For Ti₂InN, the band gap is zero. Going from Cd₂NF to Zn0.76Ga0.24N0.24O0.76, the band gap rises from 2.48 eV to 2.83 eV. Another example is Sr3.00N0.97O0.050Bi1.060, with a band gap of around 0.89 eV.